Some typical values of the bandgap are 2.26 eV for ZnEuGeS4, 2.08 eV for CeSF, 0.1 eV for FeS, 2.56 eV for Ag2CdSiS4, 2.8 eV for Dy3GaS6 and 2.2 eV for CsCuS6.